Values from experiment

Q: What direction of the moments has been measured for URhGa (P-62m, at 2 K, by SQUID magnetometry, on a single crystal)?
A: along c.

Task: give the experimental result for MnAu2 (I4/mmm).
Answer: direction of the moments in the basal plane

Task: give the experimental result for Ba2CoGe2O7 (P-421m, at 3.5 K, by neutron diffraction, on a single crystal).
Answer: direction of the moments in the basal plane

Task: give the experimental result for NiC2(SN)2 (C2/m, at 1.5 K, by neutron diffraction, on a powder).
Answer: direction of the moments roughly along the Ni–N bonds

Task: give the experimental result for ScFeGe (P-62m, at 4 K, by neutron diffraction, on a single crystal).
Answer: direction of the moments in the basal plane

Task: give the experimental result for MoOPO4 (P4/n, at 5 K, by neutron diffraction, on a single crystal).
Answer: direction of the moments along c

Q: What direction of the moments has been measured for PdCrO2 (R-3m, in a 120° pattern, at 2 K, by neutron diffraction, on a single crystal)?
A: in a plane that contains c.

Q: What direction of the moments has been measured for CrBiO3 (C2/c, at 1.5 K, by neutron diffraction, on a powder)?
A: perpendicular to the 5.5 Å axis.